Take the forbidden gap of SiBiTe₃ to be around 0.25 eV.

The forbidden gap of Ce₅Si₃ is 0 eV, as it is metallic.

The valence and conduction bands of ZnSiP₂ are separated by 2.1 eV.

Co₄Sc₅Si₁₀ is a metallic conductor, and has no forbidden gap.

FeSi₂ is characterized by a forbidden gap of about 0.85 eV.

Mg2Ge0.4Si0.6 possesses a forbidden gap of 0.75 eV.